Ag₅SbS₄
Band gap: 1.6 eV

Ag₂GeO₃
Band gap: 1.8 eV

Ag₅P(S₂Cl)₂
Band gap: 2.71 eV

AgMnO₂
Band gap: 1.43 eV